TlPb2Br3I2 ($E_g$ = 2.53 eV) is a semiconductor.

The conduction band of Ag5IO6 lies 1.4 eV above its valence band.